Laboratory data

formula & method & ordered moment [μB] \\
\hline
CuBr2 (C2/m, powder, for Cu, 1.8 K) & experiment & 0.39 \\
HoV6Sn6 (P6/mmm, for Ho, 1.8 K) & experiment & 6.4 \\